BaCu4S3 (Pnma) was studied experimentally, and its unit cell equals a = 10.77 Å, b = 4.03 Å, c = 13.28 Å, 18.0 Å³ per atom.

Co3BO5 (Pbam, ludwigite, orthorhombic, Pbam setting, 296 K) was studied experimentally, and its unit cell equals b = 11.96 Å, c = 2.98 Å.

BaYb2NiO5 (Immm) was studied experimentally, and its unit cell equals a = 3.74 Å, b = 5.71 Å, c = 11.04 Å, 13.1 Å³ per atom.

As measured, CsMgPH12O10 (P63mc, 293 K) is found to have a unit cell of a = 6.91 Å, c = 11.93 Å, 9.9 Å³ per atom.